Values from experiment

| composition | unit cell, experimental |
|---|---|
| EuI2 (Pbca) | b = 15.12 Å |